AgBi(PS3)2 exhibits a band gap of around 1.7 eV.

AgTe is characterized by a band gap of about 0.73 eV.

Cs2AgTlBr6's band gap is around 0.95 eV.

AgMnO2 exhibits a band gap of 1.43 eV.

AgCrO2 is a semiconductor whose band gap is 1.68 eV.

Ag has a band gap of 0 eV. It is a metal.

The valence and conduction bands of MgAgSb are separated by approximately 0.16 eV.

How wide is the band gap in AgGaO2 (β)? It's about 2.18 eV.

AgMg is metallic, so its band gap is 0 eV.

The accepted value for the band gap of Ag2PbSiS4 is 1.87 eV.